By experiment, one obtains for HoAgGa (Imma) a unit cell of a = 4.526 Å, b = 7.001 Å, c = 7.802 Å.
By experiment, one obtains for La3Ni4P4O2 (I4/mmm, powder, tetragonal Pr3Cu4P4O2-type, 298 K) a unit cell of a = 4.011 Å, c = 26.181 Å.
By experiment, one obtains for C18H19NOS (P-1, 171 K) a unit cell of 9.45 Å³ per atom.
Measurements on Sb2Se3 (Pnma, powder, orthorhombic, Pnma setting, 300 K) yield a unit cell of a = 11.775 Å, b = 3.975 Å, c = 11.626 Å.
Measurements on C40H60N2O6 (P-1, 120 K) yield a unit cell of a = 5.097 Å, b = 10.746 Å, c = 16.604 Å.
Measurements on Nd4RuMg (F-43m, powder) yield a unit cell of a = 13.995 Å.
Measurements on Li2TeWO6 (P21/c, 293 K) yield a unit cell of 12.21 Å³ per atom.
By experiment, one obtains for Ba3Cr2O8 (R-3m, powder, rhombohedral R-3m, hexagonal axes, hexagonal setting, 300 K) a unit cell of a = 5.742 Å, c = 21.387 Å.
By experiment, one obtains for CuSiO3 (Pmma, powder, orthorhombic, CuGeO3 type, standard setting) a unit cell of a = 8.774 Å, b = 2.833 Å, c = 4.636 Å.
Measurements on KSeNO2 (P21/c) yield a unit cell of 17.16 Å³ per atom.
By experiment, one obtains for In5Mo18O28 (P21/c) a unit cell of 11.99 Å³ per atom.
Measurements on Cr0.46Al0.54N (Fm-3m, film) yield a unit cell of a = 4.111 Å.